## Al2SiO4.58F1.42H0.58 (Pnma)
Measured results
unit cell: b = 8.387 Å

## (NH4)2ReF6 (P-3m1, trigonal)
Measured results
unit cell: a = 6.015 Å, c = 4.68 Å

## PH9PtC3Cl2 (P21/c, 293 K)
Measured results
unit cell: 12.46 Å³ per atom

## Sm3AuO6 (P-1)
Measured results
unit cell: 14.46 Å³ per atom